- Pt0.912Cr0.088 (Fm-3m, load 9.81 N): Vickers hardness (measured) 1.22 GPa
- ZnAl2O4 (Fd-3m, polycrystal): Vickers hardness (measured) 16.3 GPa
- V3B4 (Immm, load 0.49 N): Vickers hardness (measured) 23 GPa
- Ti3AlC2 (P63/mmc, polycrystal): Vickers hardness (measured) 3.5 GPa
- Nb4AlC3 (P63/mmc, polycrystal, load 3 N): Vickers hardness (measured) 6.2 GPa
- Nb0.73Mo0.27 (Im-3m, load 9.81 N, 300 K): Vickers hardness (measured) 2.96 GPa
- Nb1.08Mn1.92 (P63/mmc, load 0.98 N): Vickers hardness (measured) 8.07 GPa
- BiTe (P-3m1, load 0.147 N): Vickers hardness (measured) 0.667 GPa
- Re (P63/mmc): Vickers hardness (measured) 2.4 GPa
- PuNi2 (Fd-3m, polycrystal, load 0.245 N): Vickers hardness (measured) 4.95 GPa
- FeSi2 (Cmce): Vickers hardness (measured) 12.6 GPa
- Cr2AlC (P63/mmc, polycrystal): Vickers hardness (measured) 3.5 GPa
- YbB6 (Pm-3m, load 0.98 N): Vickers hardness (measured) 26.1 GPa
- Ti8Mo (Im-3m): Vickers hardness (measured) 4.01 GPa
- CuFeS2 (I-42d): Vickers hardness (measured) 1.9 GPa
- Eu3Ga5O12 (Ia-3d): Vickers hardness (measured) 11.3 GPa
- NiS (R3m): Vickers hardness (measured) 1.76 GPa
- U3Si2 (P4/mbm, polycrystal, 96% dense, load 9.8 N): Vickers hardness (measured) 7.51 GPa
- TiO2 (P42/mnm, load 0.98 N): Vickers hardness (measured) 8.49 GPa
- Pt3Rh4 (Fm-3m, load 0.294 N): Vickers hardness (measured) 1.62 GPa
- Cu3VS4 (P-43m, load 0.98 N): Vickers hardness (measured) 1.54 GPa
- HfCo2Sn (Fm-3m, polycrystal, 98% dense, load 4.9 N): Vickers hardness (measured) 8.82 GPa
- HfScAl6 (Pm-3m, load 1.96 N): Vickers hardness (measured) 1.38 GPa
- TaSi2 (P6222): Vickers hardness (measured) 13 GPa
- TiBe12 (I4/mmm, polycrystal, 99% dense, load 0.98 N): Vickers hardness (measured) 13.2 GPa
- Pt0.055Rh0.945 (Fm-3m): Vickers hardness (measured) 1.25 GPa
- HfB2 (P6/mmm, load 0.29 N): Vickers hardness (measured) 28.4 GPa
- HfTaC2 (Fm-3m, 95.7% dense, load 9.8 N): Vickers hardness (measured) 20.4 GPa
- InAs (F-43m): Vickers hardness (measured) 3 GPa
- Hf0.027Mo0.973 (Im-3m, load 9.81 N, 300 K): Vickers hardness (measured) 2.46 GPa
- ZnCO3 (R-3c, load 0.98 N): Vickers hardness (measured) 4.42 GPa
- TiN (Fm-3m, load 3 N): Vickers hardness (measured) 17 GPa